Band gap
- GaTe0.65Se0.35: 1.8 eV
- TlGaSn2Se6: 1.86 eV
- calcium gallium sulfide: 4.2 eV
- Ca5Ga2Sb6: 0.43 eV
- GaMo3: 0 eV
- CuGa3Se5: 1.82 eV
- KGaSnS4: 2.1 eV
- Ga4Pb4GeS12: 2.35 eV
- Gd3Sc2Ga3O12: 6.4 eV
- UIrGa: 0 eV